It takes approximately 1.17 eV to lift an electron across the bandgap of Cu3O4V.

Ca3WO6 possesses a bandgap of 3.6 eV.

CuCo2O4 possesses a bandgap of approximately 1.38 eV.

CaGdAlO4 (E_g = 4.5 eV) is a wide-gap material.